The bandgap of ZnSnO3 is around 3.5 eV. It takes approximately 3.6 eV to lift an electron across the bandgap of Sr2MgWO6.